Laboratory data

FePt3 (Pm-3m): Pd fraction x in Cu3Au-ordered Fe(PdxPt1-x)3 below which the induced magnetic moments on the Pd and Pt atoms vanish; at higher x they lie parallel to the net ferromagnetic Fe moment | measured | value 0.5 Pd fraction x of the Pt sites